Laboratory data

compound, source, value [1e20 V/m^2]
"ZnO (P63mc): Magnitude of the principal electric field gradient (along c) at the nucleus of an ionised Li interstitial on the octahedral site, at room temperature", experimental, 1.342